What is the forbidden gap of IrNb? It has none, as it is a metal.

It takes about 1.9 eV to lift an electron across the forbidden gap of ZrIrSb.